Experimental results

Q: What electronic permittivity has been measured for AlPO4 (P3221, in the basal plane)?
A: 2.3.

Q: What electronic permittivity has been measured for LiGaO2 (Pna21, along b)?
A: 2.9.

Task: give the experimental result for YTiO3 (Pnma, along b, 25 K).
Answer: electronic permittivity 3.8

Q: What electronic permittivity has been measured for Sr2Cu(ClO)2 (I4/mmm)?
A: 3.8.